The conduction band of magnesium tin nitride (MgSnN2) lies 2.3 eV above its valence band. For hafnium chloronitride, the forbidden gap is 3.5 eV. Zr2.86N3.52O0.48 exhibits a forbidden gap of approximately 1.75 eV. Take the forbidden gap of Zn0.9Ge0.9Ga0.2N2 to be 3.05 eV. Sr3BiN is a semiconductor. Its forbidden gap is around 0.89 eV. Consider SrMg3SiN4, which has a forbidden gap of about 3.9 eV. C16H24Cl4CuN2 has a forbidden gap of about 2.53 eV. The valence and conduction bands of NiC2(SN)2 are separated by 2.5 eV. Zinc carbodiimide (ZnCN2) is a wide-gap material. Its forbidden gap is around 4.32 eV. BaYSi4N7 (E_g = 4.9 eV) is a wide-gap material.